Band-gap energy
- Ga1.2In0.8O3: 3.82 eV
- In₄S₅: 0.9 eV